The band gap of BaSrZnWO6 is 3.5 eV.

BaZnSnSe4 is a semiconductor with a band gap of about 1.88 eV.

KBa2Ta3O10 has a wider band gap (3.5 eV) than Ba0.4Sr0.6Nb2O6 (3.35 eV).